YbFeO3 has a 2.1 eV gap. FeSe2 has a gap of 0.9 eV. FeAsSe has a 0.6 eV gap. The accepted value for the gap of Bi2FeCrO6 is 1.5 eV. Ni0.5Zn0.5Fe2O4 is known to have a gap of 2.02 eV. For FeZnMo3O8, Eg = 1.2 eV. CaCsFe4As4 has a gap of 0 eV. It is a metal. With a gap of around 1.0 eV, Fe2Mo3O8 is a semiconductor. Bi3Fe is a metal, with no gap. TlFeTe2 is a narrow-gap material whose gap is 0.42 eV.